The conduction band of C₂₂H₁₈NPCuI lies 2.3 eV above its valence band.

C₁₆H₂₄Cl₄CuN₂ possesses a gap of 2.53 eV.

Bi₂O₂(BO₂(OH)) has a gap of 2.85 eV.

Mg₂Ge (Eg = 0.54 eV) is a semiconductor.